It takes around 1.87 eV to lift an electron across the band gap of CuAlGaO4.

AlTh2 has no band gap: it is a metal.

For Al2Pt, the band gap is zero.

CeRhAl4Si2 is a metal, with no band gap.